C18H42Bi2I9N3 possesses a band gap of around 2.02 eV. C20H6F12N2S2 possesses a band gap of around 2.91 eV. The band gap of YbC6 is 0 eV, as it is metallic. The band gap of KCdCO3F is around 5.11 eV.